The valence and conduction bands of Rb4GeP4S12 are separated by 3.0 eV.

For EuMn2P2, the band gap is 0.68 eV.